Reported measurements

Researchers measured Ca3SiO (Pnma, powder, diffuse reflectance) and found that its band gap is 0.9 eV.